BiI exhibits a band gap of 0.14 eV.

BiNa has a band gap of 0 eV. It is a metal.

It takes around 0.05 eV to lift an electron across the band gap of LaPdBi.

BiRhO3 is a semiconductor whose band gap is 1.3 eV.